compound & method & value [1e-8 eV cm] \\
\hline
GaN (P63mc, film): Band-gap narrowing coefficient K of Si-doped GaN corrected to the strain-free state, in Eg = 3.415 eV + K n^(1/3), with n the free-electron concentration in cm-3 (about 1e17 to 1.1e19). Negative means the gap shrinks with Si doping. Band filling is excluded; room temperature; uncertainty 0.6 & experiment & -2.56 \\